Table 2. Forbidden gap of some solids
Material	E_g (eV)
Y2InSbO7	2.62
HoNi0.92Sb	0.15